The accepted value for the band gap of IrAsSb is around 0.4 eV. What is the band gap of ThIr? It has none, as it is a metal. LaIrGe3 is a metallic conductor, and has no band gap. What is the band gap of ZrIrSb? It is about 1.9 eV. What is the band gap of Ge2Ir2La? It has none, as it is a metal. Ir2Sc is metallic, so its band gap is 0 eV.